Reported measurements

As measured, K2NiF4 (I4/mmm, roughly) is found to have a Néel temperature of 96 K.
CaMn2As2 (P-3m1, give or take 3, by heat capacity, on a single crystal) was studied experimentally, and its Néel temperature equals 62 K.
NdCoGe (P4/nmm, of the Nd moments, for Nd) was studied experimentally, and its Néel temperature equals 8 K.
As measured, ErGeRh (Pnma, from the magnetisation) is found to have a Néel temperature of 9.7 K.
As measured, Ce2Cu2In (P4/mbm, from the magnetic susceptibility, on a polycrystal) is found to have a Néel temperature of 5.5 K.
As measured, Ho2O4Sr (Pnma, by magnetic susceptibility, on a single crystal) is found to have a Néel temperature of 0.62 K.
As measured, Ca2Mn3O8 (C2/m, roughly, from the magnetic susceptibility, on a polycrystal) is found to have a Néel temperature of 58 K.
As measured, MnCuSb (F-43m, from the magnetisation and heat capacity, on a single crystal) is found to have a Néel temperature of 55 K.
As measured, GdAg2 (I4/mmm) is found to have a Néel temperature of 22.7 K.
As measured, ErCrO4 (I41/a, of the Cr moments, from the heat capacity, on a powder, for Cr) is found to have a Néel temperature of 24.2 K.
Mn4Al11 (P-1, from a kink in the susceptibility, on single crystals) was studied experimentally, and its Néel temperature equals 65 K.
ErCoSn (Pnma, of the Er moments, on a polycrystal, for Er) was studied experimentally, and its Néel temperature equals 5 K.